Experimental results

Researchers measured Na2Zn2S3 (C2/c, powder, 300 K) and found that its unit cell is a = 14.708 Å, b = 13.106 Å, c = 6.666 Å.